For Ga4Pb4GeS12, the band gap is approximately 2.35 eV.

The band gap of lanthanum monosulphide is 0 eV, as it is metallic.

Pb3Sb8S15 has a wider band gap (1.6 eV) than BaFe2S3 (0.16 eV).

The accepted value for the band gap of Cu2GeS1.2Se1.8 is 1.26 eV.

Going from nickel thiophosphate (NiPS3) to K2Cu2GeS4, the band gap rises from 1.6 eV to 2.3 eV.

KSb5S8 is a semiconductor with a band gap of approximately 1.82 eV.

What is the band gap of CsSbS6? It is 2.25 eV.

For Zn3GaInS6, E_g = 3.26 eV.